What is the bandgap of Ga2GeSnSe6? It is 1.98 eV. Ba3Sn0.87Bi2.13Se8 is a semiconductor with a bandgap of 0.79 eV. Ge0.946Sn0.054 has a bandgap of 0.61 eV. PbSnS3 has a 1.05 eV bandgap. Cu2BaSnS4 (Eg = 1.95 eV) is a semiconductor. With a bandgap of approximately 2.3 eV, CaSnN2 is a semiconductor. How wide is the bandgap in TiSnO3? It's around 1.82 eV. Eg(Ge0.825Sn0.175) = 0.38 eV. CsSnCl3 exhibits a bandgap of approximately 2.8 eV. Zr3Sn is a metallic conductor, and has no bandgap.